Purple gold (AuAl2) has a band gap of 0 eV. It is a metal. What is the band gap of niobium diarsenide (NbAs2)? It has none, as it is a metal. Consider Cu3AsSe4 (I-42m), which has a band gap of approximately 0.88 eV. Ga0.832In0.168As0.134Sb0.866 is a semiconductor. Its band gap is around 0.56 eV.